The accepted value for the forbidden gap of Ag₃SbS₃ is about 1.8 eV. Pb₁₀Ag₃Sb₁₁S₂₈ is a semiconductor whose forbidden gap is around 1.39 eV. AgBiSeO has a forbidden gap of 0.95 eV. K₂Ag₂SnS₄ is a semiconductor with a forbidden gap of about 2.66 eV. AgPbBiSe₃ has a forbidden gap of about 0.48 eV. ZnAg is a metallic conductor, and has no forbidden gap. For Ag₈SiSe₆, the forbidden gap is 0.97 eV. Ag₂GeS₃ (E_g = 1.98 eV) is a semiconductor. With a forbidden gap of 2.42 eV, CsAgCdS₂ is a semiconductor. Another example is Cs₂BiAgBr₆, with a forbidden gap of 2.19 eV.